The gap of CrSbS3 (0.9 eV) is narrower than that of HgCr2S4 (1.4 eV).

CuCr2S4 is a metal, with no gap.

CrCl3 (E_g = 3.0 eV) is a semiconductor.

With a gap of 1.67 eV, CrFeO3 is a semiconductor.

Cr2S3's gap is about 0.9 eV.

Cr2B5 is a metal (E_g = 0 eV).

Cr5Ru3 is a metal, with no gap.

The gap of CoCr2O4 (2.5 eV) is narrower than that of ErCrO3 (3.28 eV).